Values from experiment

formula	unit cell (experimental)
C18H12CoN2S2 (P21/c, 192 K)	10.09 Å³ per atom
C6H9O2N3 (P212121, 105 K)	a = 5.152 Å, b = 7.223 Å, c = 18.844 Å, 8.77 Å³ per atom
BH3C3O2F (P-1, 100 K)	9.34 Å³ per atom
Zr11Sb18 (I-42d, 293 K)	a = 6.769 Å, c = 60.073 Å, 23.73 Å³ per atom
Na2SrAl4Si4O16 (Iba2)	a = 8.408 Å, b = 9.87 Å, c = 16.708 Å, 12.84 Å³ per atom
Al2HgSe4 (I-4)	a = 5.708 Å, c = 10.74 Å, 24.99 Å³ per atom
NiH9C4NO6 (Pnma, 100 K)	a = 8.18 Å, b = 11.523 Å, c = 8.084 Å, 9.07 Å³ per atom
LaNdI4 (C2/c)	38.74 Å³ per atom